Consider Sb1.97Cr0.03Te3, which has a band gap of 0.17 eV.

AgAlTe₂ is characterized by a band gap of around 2.27 eV.

Cd0.908Zn0.092Te's band gap is 1.56 eV.

Take the band gap of SrGa₂Te₄ to be about 0.93 eV.

Another example is CdSe0.4Te0.6, with a band gap of about 1.4 eV.

For Te₂I, $E_g$ = 0.69 eV.